Take the bandgap of Y6Ge2.5S14 to be 1.71 eV. For Pb0.88Ge0.12Se, Eg = 0.28 eV.